Bandgap
- Li2BaGeSe4: 2.4 eV
- Ba2In2O5: 2.94 eV
- BaBrF: 8.3 eV
- BaPt2Sb2: 0 eV